Laboratory data

[experimental] InN (P63mc): Hydrostatic pressure coefficient dEg/dP of the fundamental band gap (0.65 eV at zero pressure) of undoped wurtzite InN; positive means the gap widens under compression: value = 32 meV/GPa
[experimental] WS2 (P63/mmc, 300 K): A exciton, direct transition at K: value = 24 meV/GPa